Some typical values of the energy gap are 2.0 eV for Mg2CoH5, 0 eV for LaCoAsO, 0 eV for UCoGa5, 1.31 eV for ZnFe4CoO8, 2.42 eV for CoTeO4 and 3.22 eV for CoTa2O6.